$E_g$(Cu1.10Ga1.09Ge0.91S4) = 2.49 eV.

Ge0.969Ga0.026Mo0.005O2 is a wide-gap material whose band gap is 4.6 eV.

Consider Si0.046Ge0.945Sn0.009, which has a band gap of approximately 0.7 eV.

Li₂In₂GeS₆ is known to have a band gap of 3.45 eV.

Ta₅Ge₃ has a band gap of 0 eV. It is a metal.

Consider germanium selenide (GeSe), which has a band gap of approximately 1.16 eV.